niobium pentabromide
Bandgap: 2.0 eV

Cs2SnI5.28Br0.72
Bandgap: 1.29 eV

thallium(I) bromide (TlBr)
Bandgap: 2.68 eV

CsPb2Cl1.77Br3.23
Bandgap: 3.91 eV